The band gap is 0.75 eV for Mg2Ge0.4Si0.6, 2.5 eV for GeSe₂, 1.21 eV for GeS0.15Se0.85 and 0 eV for CeNiGe₂.